Rubidium calcium fluoride has a band gap of approximately 10.9 eV. E_g(Rb₂SnBr₃Cl₃) = 3.14 eV. Dirubidium telluride is a wide-gap material whose band gap is about 3.3 eV. Rubidium tetrachloroaurate(III) (RbAuCl₄) has a 2.37 eV band gap. The accepted value for the band gap of RbAu(IO₃)₄ is 2.5 eV. RbOs₂O₆ is a metallic conductor, and has no band gap. How wide is the band gap in Rb1.54Cu0.77Ti7.23O16? It's approximately 2.35 eV. RbAgSe₄'s band gap is approximately 1.58 eV. RbHfCuS₃ is a semiconductor. Its band gap is 1.7 eV. The valence and conduction bands of rubidium fluoride (RbF) are separated by approximately 10.3 eV.